Reported measurements

[experimental] LiLa2SbO6 (P21/c, powder): unit cell = a = 5.623 Å, b = 5.72 Å
[experimental] C7S2F4 (P21/c, 293 K): unit cell = 14.04 Å³ per atom
[experimental] Ba2MnSi2ClO7 (P4bm, 300 K): unit cell = a = 8.494 Å, c = 5.403 Å, 14.99 Å³ per atom
[experimental] ScCuS2 (P3m1): unit cell = a = 3.733 Å, c = 6.098 Å, 18.40 Å³ per atom
[experimental] C16H24Cl4CuN2 (C2, 293 K): unit cell = a = 10.546 Å, b = 7.245 Å, c = 13.915 Å
[experimental] Sr9Cd4.27Bi9 (Pbam, 120 K): unit cell = c = 4.891 Å
[experimental] Cd3Se3O10 (P21): unit cell = a = 8.303 Å, b = 5.338 Å, c = 10.848 Å
[experimental] TbFeO3 (Pnma, orthorhombic perovskite, Pbnm setting, 300 K): unit cell = a = 5.33 Å, b = 5.6 Å, c = 7.65 Å